YbTe is a semiconductor whose band gap is 1.8 eV. E_g(GaTe0.65Se0.35) = 1.8 eV. Nb₃Te₄ is metallic, so its band gap is 0 eV. The accepted value for the band gap of Hg₃In₂Te₆ is about 0.72 eV. The band gap of Sc₆RhTe₂ is 0 eV, as it is metallic. How wide is the band gap in Zn0.1Cd0.9Te0.1S0.9? It's 2.16 eV. NaScTe₂ is a semiconductor with a band gap of 1.2 eV. It takes 0.38 eV to lift an electron across the band gap of BiTeI. It takes 1.52 eV to lift an electron across the band gap of Te₃Cl₂. The band gap in Mn₃TeO₆ amounts to 2.6 eV.